Tungsten diphosphide is a metal ($E_g$ = 0 eV). For cobalt triphosphide (CoP3), the bandgap is 0.43 eV. EuMn2P2 is a semiconductor. Its bandgap is around 0.68 eV. BaTi(PO4)2 is a wide-gap material whose bandgap is 3.8 eV. V2PO5 ($E_g$ = 0.48 eV) is a narrow-gap material. Another example is yttrium phosphide (YP), with a bandgap of 1.0 eV. CeZn3P3 has a 0.37 eV bandgap. Rb2CdP2Se6 is a semiconductor whose bandgap is around 2.58 eV. RuPAs is a semiconductor whose bandgap is 0.8 eV. Cadmium tin diphosphide (CdSnP2)'s bandgap is 1.17 eV.